With a band gap of 2.96 eV, Sr3Ge2O4Se3 is a semiconductor.

E_g(GePb4Se5) = 0.35 eV.

The valence and conduction bands of CsBiGeS4 are separated by around 2.28 eV.

Hf3Ge is a metal, with no band gap.

Ge0.969Ga0.026Mo0.005O2 has a wider band gap (4.6 eV) than Cu2.03Zn1.04Ge0.66Si0.31Se4 (1.47 eV).